CsGeB3O7
Band gap: 5.76 eV

Ni3V2O8
Band gap: 2.29 eV

Ba5Nb4O15
Band gap: 3.8 eV

La3Ga5.5Nb0.5O14
Band gap: 3.95 eV

KSrCO3F
Band gap: 6.36 eV

Zn3Ta2O8
Band gap: 4.5 eV

Sr0.97La0.03TiO3
Band gap: 3.12 eV

LiInO2
Band gap: 4.0 eV

SrO
Band gap: 5.8 eV

La3NbO7
Band gap: 3.9 eV